SrPd₂As₂ is metallic, so its bandgap is 0 eV.

E_g(Tl₂Sn(AsSe₃)₂) = 1.08 eV.

E_g(CoAs₂) = 0.35 eV.

Mg₃As₂ is characterized by a bandgap of approximately 2.6 eV.

Fe₂As is metallic, so its bandgap is 0 eV.

For Nb₃As, the bandgap is zero.

The bandgap in AsI₃(S₈)₃ amounts to around 2.31 eV.

Take the bandgap of K₇TaAs₄ to be approximately 1.8 eV.

It takes around 1.51 eV to lift an electron across the bandgap of LiZnAs.

Consider RhAsSb, which has a bandgap of around 0.4 eV.